Table 8. Band gap of some solids
Material	Eg (eV)
BaCr2As2	0
Cr2Ge2Te6	0.6
chromium antimony trisulfide	0.9
Cr3Os	0
silver chromium diselenide	0.5
CsGaSe3	2.17
Cs2PbI2Cl2	3.04
Cs3ZnI5	4.33
CsBa2Nb3O10	3.25
Cs2SnS14	2.44